How wide is the band gap in Ag3SbS3? It's approximately 1.8 eV. The band gap in Al2Ag2Bi2S3Cl8 amounts to about 2.2 eV.